Band-gap energy
- CuBr: 2.99 eV
- Bi4Br3IO4: 2.02 eV
- NaBr: 7.5 eV
- RbPb2Br4I: 2.94 eV
- Cs2TeBr6: 2.2 eV
- CsPbBrCl2: 2.88 eV
- Cs1.96K0.04AgBiBr6: 1.75 eV
- Cs4PbBr6: 3.9 eV
- Sb4Br2O5: 3.4 eV
- Cs2SnCl4.86Br1.14: 4.03 eV